Energy gap
- Cs2NaY0.997Ce0.003Br6: 6.16 eV
- Cs2Sn2IBr5: 1.71 eV